Band gap
- disodium molybdate: 4.57 eV
- strontium iron molybdenum oxide (Sr2FeMoO6): 0 eV
- molybdenum monoboride: 0 eV
- Mo6S6Br2: 0 eV
- Dy2Mo2O7: 0.17 eV
- MoAl3: 0 eV